Cu2MnGeS4
Forbidden gap: 2.21 eV

YCuTe2
Forbidden gap: 0.6 eV

Cu2MnAl
Forbidden gap: 0 eV

NaHfCuSe3
Forbidden gap: 1.3 eV

CuGaSSe
Forbidden gap: 2.08 eV

BaCuSeF
Forbidden gap: 3.0 eV

CuBiSeCl2
Forbidden gap: 1.33 eV

CuTeBr
Forbidden gap: 1.4 eV

Cu0.88Ga0.815Ge0.17S2
Forbidden gap: 2.15 eV

CeMg2Cu9
Forbidden gap: 0 eV